La2CuSbS5 is characterized by a band gap of 2.06 eV.

ScCuCa0.01O2 is known to have a band gap of approximately 3.91 eV.

Cu2MgSiS4 is a wide-gap material. Its band gap is 3.2 eV.

For Cu3AsS4, $E_g$ = 1.24 eV.

The band gap in Cu7GeSe5I amounts to 1.37 eV.

CuIn0.88Ga0.12Se2 has a 1.02 eV band gap.